| Compound | Bandgap (eV) |
|---|---|
| Bi₁₂TiO₂₀ | 3.1 |
| TiCo | 0 |
| Ti0.993V0.007O2 | 3.18 |
| Zn₂TiO₄ | 3.44 |
| K₂Ti₆O₁₃ | 3.5 |
| Ti₃Bi | 0 |
| Gd₄Ti(SeO)₄ | 0.38 |
| Ba₂ZrTiO₆ | 3.3 |
| Bi₃TiNbO₉ | 3.1 |
| Na₂La₂Ti₃O₁₀ | 3.5 |